The band gap of V is 0 eV, as it is metallic.

V3Al is metallic, so its band gap is 0 eV.

How wide is the band gap in PbVO3Cl? It's 2.25 eV.

VAl(TeO4)2 exhibits a band gap of 2.9 eV.